Take the gap of Li4MgGe2S7 to be about 4.12 eV. Take the gap of HgS to be approximately 2.0 eV. What is the gap of Pb5Sb4S11? It is about 1.32 eV. Consider KThCuS3, which has a gap of 2.95 eV. The valence and conduction bands of NaYbS2 are separated by 2.7 eV. Ag5P(S2Cl)2 has a 2.71 eV gap.